Sm2Ti2O7 is a wide-gap material whose band gap is around 3.5 eV. For Ba2ScTaO6, Eg = 4.66 eV. LiBiO3 is a semiconductor. Its band gap is approximately 1.63 eV. LiNb0.3Ta0.7O3's band gap is approximately 4.09 eV.